LaMg3 has a gap of 0 eV. It is a metal.

MgTiO3 has a 3.7 eV gap.

The conduction band of MgTe lies 3.5 eV above its valence band.

Take the gap of Ca5Mg4(VO4)6 to be around 2.59 eV.

With a gap of 3.6 eV, MgTi2O5 is a wide-gap material.

MgSiAs2 is a semiconductor. Its gap is 1.83 eV.